Laboratory data

| composition | formation enthalpy [kJ/mol], lab-measured |
|---|---|
| GdNi (Cmcm, powder) | -60.6 |
| UGa2 (P6/mmm, 298.15 K) | -121.2 |
| PuH2 (Fm-3m) | -154.8 |
| RbBr (Fm-3m, 298 K) | -391.2 |
| Yb2SiO5 (C2/c) | -2775 |
| Ni3Sn4 (C2/m) | -168 |
| USb2 (P4/nmm, 298.15 K) | -175.7 |
| LiH (Fm-3m, powder, 298.15 K) | -90.54 |
| YRh2 (Fd-3m, by direct-synthesis calorimetry) | -196 |
| SbI3 (R-3, at 298 K) | -100 |
| MnO2 (P42/mnm, powder, 298.15 K) | -521.3 |
| PrRhO3 (Pnma, extrapolated from measurements at 875 to 1,325 K, at 298 K, from a solid-state electrochemical cell) | -1176 |